Cs3Bi0.4Sb1.6Br9 (Eg = 2.47 eV) is a semiconductor.

Consider MgTi(NiSb)2, which has a gap of 0.22 eV.

Ga0.2In0.8Sb is a narrow-gap material whose gap is about 0.23 eV.

GaAs0.5Sb0.5 is a semiconductor. Its gap is about 0.81 eV.

Cobalt antimony sulfide is a semiconductor with a gap of 0.69 eV.

Uranium monoantimonide has no gap: it is a metal.